With a band gap of about 3.4 eV, CaLa2Ti3O10 is a wide-gap material.

KTiAsO5's band gap is about 3.29 eV.